SrRu₂As₂ is a metal (E_g = 0 eV).

The conduction band of Sr₂SnS₃F₂ lies approximately 3.06 eV above its valence band.

With a band gap of 3.14 eV, SrLa₂Ti₃O₁₀ is a wide-gap material.

The conduction band of Sr₂ZnCu₂(SO)₂ lies 2.7 eV above its valence band.

Going from strontium hexaboride to Na₂SrGeS₄, the band gap rises from 1.0 eV to 3.8 eV.

Sr2Ni0.6Zn0.4TeO6 possesses a band gap of about 3.8 eV.

Another example is strontium selenide (SrSe), with a band gap of around 3.81 eV.

Ba₂SrSc₂Cu₂S₂O₅ is a wide-gap material. Its band gap is approximately 3.12 eV.

Strontium is a metallic conductor, and has no band gap.